How wide is the bandgap in BaZnSnS4? It's 3.25 eV.

The bandgap of Ba0.5Sr0.5Nb2O6 is approximately 3.4 eV.

The bandgap of BaZn(SeO3)2 is approximately 3.8 eV.

BaAlBO3F2 exhibits a bandgap of 7.52 eV.

Ba2Cr4GeSe10's bandgap is 0.64 eV.

The valence and conduction bands of Ba2Mg(BO2)6 are separated by about 6.97 eV.

The accepted value for the bandgap of SrB4O7 is 10.33 eV.

The valence and conduction bands of (K3I)SmB12(GaS4)3 are separated by 2.35 eV.

MgB7 is a semiconductor with a bandgap of 1.9 eV.

B4Rh4Sm has no bandgap: it is a metal.